Sn2SbS1.8Se0.2I3 exhibits a band gap of 1.6 eV.

The accepted value for the band gap of niobium pentaiodide (NbI5) is approximately 1.0 eV.

Thallium selenoiodide (Tl6SeI4) possesses a band gap of 1.86 eV.

Rubidium iodate has a 4.0 eV band gap.

Consider copper(I) iodide, which has a band gap of 3.0 eV.

Sn2SbS1.5Se0.5I3 is a semiconductor with a band gap of around 1.55 eV.